| Material | E_g (eV) |
|---|---|
| Cs2TeI6 | 1.5 |
| Sm2Te3 | 0.7 |
| KAgTeS3 | 2.4 |
| Cd0.97Be0.03Te | 1.61 |